| Crystal | Band-gap energy (eV) |
|---|---|
| C8H22N2O20 | 4.01 |
| SnC2(SN)2 | 3.37 |
| C10H4N4S4 | 2.61 |
| MoC0.5 | 0 |
| Hg(CNO)2 | 4.4 |
| Zr3Al3C5 | 0 |
| YCoC | 0 |
| CH6BF4N3 | 6.42 |
| CeMo2Si2C | 0 |
| RbCdCO3F | 5.35 |